The conduction band of Cu3YSe3 lies approximately 0.88 eV above its valence band. Zn5CdSe6 is a semiconductor whose gap is about 2.43 eV. Tl2Hg3Se4 is a semiconductor whose gap is about 1.57 eV. Hg3Se2Br2 is a semiconductor. Its gap is approximately 2.22 eV.